Li0.016Ni0.984O (E_g = 3.85 eV) is a wide-gap material.

What is the gap of Ni3B? It has none, as it is a metal.

CoNi2S4 has no gap: it is a metal.

What is the gap of CeNi5? It has none, as it is a metal.

Sr2Ni0.4Zn0.6TeO6 possesses a gap of 3.86 eV.

NiAl2O4 (E_g = 3.34 eV) is a wide-gap material.

Nb4NiSi is a metallic conductor, and has no gap.

SrNi2P2 is metallic, so its gap is 0 eV.

How wide is the gap in Ca2NiOsO6? It's about 0.33 eV.

Lu2NiMnO6 has a 1.56 eV gap.